For SnTaS2, the band gap is zero. The band gap of MgYb2S4 (2.5 eV) is narrower than that of Na3PS4 (4.05 eV). The accepted value for the band gap of Pb10Ag3Sb11S28 is about 1.39 eV.